LiRh is metallic, so its band gap is 0 eV. RhY3 is metallic, so its band gap is 0 eV. LaRh3 is a metallic conductor, and has no band gap. U2SnRh2 is a metallic conductor, and has no band gap. LaRhSi3 is a metallic conductor, and has no band gap. For AsRh, the band gap is zero.